| Material | Eg (eV) |
|---|---|
| cadmium phosphide | 0.55 |
| Cd0.2995Hg0.7005Te | 0.23 |
| SrCd₂P₂ | 1.29 |
| ZnCd₄Te₅ | 1.64 |
| cadmium gallium oxide | 3.5 |
| cadmium pyrotantalate (Cd₂Ta₂O₇) | 3.35 |
| CdYb₂S₄ | 2.5 |
| cadmium germanium diphosphide (CdGeP₂) | 1.8 |
| CsCdTbSe₃ | 2.67 |
| Rb₂Cd(SeO₃)₂ | 4.75 |